Eg(Gd2InSbO7) = 2.9 eV.

The band gap of Gd4GaSbS9 is approximately 2.41 eV.

CsZnGdTe3 is a semiconductor whose band gap is 2.12 eV.

Cu3GdS3's band gap is about 1.62 eV.